With a band gap of 4.5 eV, La₂Sn₂O₇ is a wide-gap material. How wide is the band gap in LaTaO₂N? It's approximately 1.9 eV.